| Material | Energy gap (eV) |
|---|---|
| GaAs0.5Sb0.5 | 0.81 |
| Cs4MnSb2Cl12 | 2.98 |